Table 7. Band-gap energy of some solids
Material	Eg (eV)
CePd₂Al₃	0
CeIrGe₃	0
CeCu₃Al₂	0
Ce₃Br(SiS₄)₂	2.82
CeCrGe₃	0
CePt₅	0
CeCd₃P₃	0.75
Bi₄ClI₃O₄	1.81
RhSeCl	1.4
Cs₂NaVCl₆	2.64